Gap
- Ca6SiGeO2: 0.84 eV
- MnZn(GeN2)2: 2.6 eV
- CsLaGeS4: 3.6 eV
- LiGaGe2Se6: 2.64 eV
- LaPd2Ge2: 0 eV
- SrHgGeSe4: 2.42 eV
- Mg0.375Mn0.625GeN2: 2.7 eV
- Cd4GeSe6: 1.77 eV
- ZnGeN2: 3.3 eV
- Mn5Ge3: 0 eV